MnC2(SN)2 (Eg = 4.2 eV) is a wide-gap material. NbN0.8 is a metallic conductor, and has no gap. Yttrium nitride (YN) is known to have a gap of around 1.5 eV. Li2SrMn2N2 is a metallic conductor, and has no gap. Going from CaMgZnN2 to C16H24Cl4CuN2, the gap rises from 2.45 eV to 2.53 eV.